Experimental results

- LaGe (Pnma, from the heat capacity, on a single crystal): Sommerfeld coefficient (measured) 5 mJ/(mol K²)
- EuNi2P2 (I4/mmm, at a low temperature, from the heat capacity, on a single crystal): Sommerfeld coefficient (measured) 93 mJ/(mol K²)
- SrIrO3 (Pnma): Sommerfeld coefficient (measured) 3 mJ/(mol K²)
- CaNi3 (R-3m, with spin fluctuations fitted by a separate term, at a low temperature, by heat-pulse relaxation calorimetry, on a single crystal): Sommerfeld coefficient (measured) 36 mJ/(mol K²)